| compound | unit cell, experimental |
|---|---|
| La3HfBi5 (P63/mcm, 293 K) | a = 9.751 Å, c = 6.509 Å, 29.77 Å³ per atom |